Some typical values of the forbidden gap are 1.03 eV for Ba₃Fe₂O₅Cu₂S₂, 1.32 eV for Co0.6Zn0.4Fe2O4, 0.9 eV for iron diselenide (FeSe₂), 0 eV for Al₈Fe₄Np, 2.1 eV for iron vanadate, 0 eV for LaFe₄Sb₁₂, 2.02 eV for Ni0.5Zn0.5Fe2O4, 0 eV for Er(FeGe)₂, 2.03 eV for LaFe0.5Mo0.5O3 and 0 eV for FeCo.